Eg(strontium stannate (SrSnO₃)) = 4.16 eV. How wide is the band gap in LaMg0.6667Ta0.3333O3? It's around 4.6 eV. The band gap of Ba₃In₂O₆ is 2.8 eV. The accepted value for the band gap of Sb₄Br₂O₅ is 3.4 eV. Tb₄O₄Se₃ is known to have a band gap of approximately 1.38 eV. Eg(beryllium aluminium oxide (BeAl₂O₄)) = 9.0 eV. How wide is the band gap in gadolinium orthosilicate (Gd₂SiO₅)? It's 5.95 eV. Another example is Bi0.5Na0.5TiO3, with a band gap of approximately 3.3 eV. The conduction band of GeO₂ (rutile) lies 4.68 eV above its valence band. With a band gap of about 2.1 eV, iron vanadate is a semiconductor.